Some typical values of the bandgap are 1.9 eV for NdZnAsO, 4.28 eV for Nd2SO2, 2.06 eV for NdFeO3, 0 eV for NdS, 4.6 eV for Nd2O3, 0.2 eV for NdNiO3, 21.58 eV for Ne, 0 eV for YbNi2Ge2, 0 eV for LaNi3Cu2 and 1.75 eV for NiOOH.